Reported measurements

| composition | value [eV], measured |
|---|---|
| Ta (Im-3m): Migration enthalpy (barrier for one jump) of a Ta monovacancy in bcc Ta | 0.7 |
| SiC (P63mc, 6-layer polytype): Depth of the acceptor-like deep level of tungsten below the conduction-band edge in n-type 6H-SiC (Ec minus level; positive means inside the gap), for dilute implanted W | 1.16 |
| TiAl (P4/mmm): Effective formation enthalpy of one thermal vacancy in gamma-TiAl (energy cost, positive; +/-0.06 eV), from equilibrium positron lifetimes between room temperature and 1400 K; the measurement does not separate Ti from Al vacancies | 1.41 |
| NiO (R-3m, nanostructure): Optical (Tauc) band gap of NiO nanoparticles doped with a nominal 3% V (by weight, added as V2O5); lower by 0.06 eV than the 3.65 eV of undoped particles | 3.59 |
| CdSe (F-43m, film): Band-gap bowing parameter b of zinc-blende Cd1-xMgxSe, estimated from the measured gap against Mg fraction x, with Eg = (1-x)Eg(CdSe) + x Eg(MgSe) - b x(1-x) and the MgSe end point extrapolated to 4.05 eV; positive b puts the gap below the straight line | 0.2 |
| KBr (Fm-3m, 77 K): Peak photon energy of the Tl+ A_X emission band (lower-energy part of the Stokes-shifted dopant doublet, excited in the A band) at 77 K in KBr with 0.03 mol% Tl on K sites | 3.38 |
| TiO2 (I41/amd, (101) face): Height above the valence band maximum of the occupied gap state assigned to surface oxygen vacancies on anatase (101) (photoemission peak; 1.0 eV below the Fermi level) | 2.3 |
| InSe (R3m): Depth below the conduction band edge of the deeper of two donor levels in Ge-doped n-type InSe, associated with the 1.28 eV emission band at 77 K (approximate) | 0.09 |
| GaAgS2 (I-42d): Band-gap bowing parameter b of CuxAg1-xGaS2 (Cu replacing Ag) over the whole alloy range; positive b means the gap lies b·x(1-x) below the straight line between AgGaS2 and CuGaS2 | 0.8 |
| Se (P3221, along c): Activation energy of lattice self-diffusion along the c axis of trigonal Se, 152 to 215 °C; for the vacancy mechanism the authors propose, this is the sum of the Se vacancy's formation and migration enthalpies, not the formation enthalpy alone | 1.2 |
| SiC (P63mc, 4-layer polytype, film): depth below the conduction band edge of the (-/0) acceptor level of the carbon vacancy in 4H-SiC, Z1 trap, assigned to the hexagonal site | 0.48 |
| InCuS2 (I-42d): Band-gap bowing parameter (size of the x(1-x) term) of CuInS2xSe2-2x alloys, with Se replacing S across the CuInS2-CuInSe2 series; the gap rises nonlinearly with sulphur fraction x, so Se lowers it | 0.14 |